Forbidden gap
- Y2SiO5: 6.69 eV
- BaB2O4: 6.2 eV